The valence and conduction bands of BaZr0.9999Bi0.0001O3 are separated by 4.9 eV.

Barium fluoride bromide has a band gap of approximately 8.3 eV.

$E_g$(BaFe2Se3) = 0.25 eV.

It takes about 4.6 eV to lift an electron across the band gap of barium yttrium tantalate.

Barium nickel tungstate ($E_g$ = 3.2 eV) is a wide-gap material.

BaCd2P2 is known to have a band gap of 1.46 eV.

BaGe3 has no band gap: it is a metal.

The band gap of Ba2Mg(BO2)6 is around 6.97 eV.

CuBaSiTe3 and Ba5Ta4O15 have band gaps of 1.65 and 3.9 eV, respectively.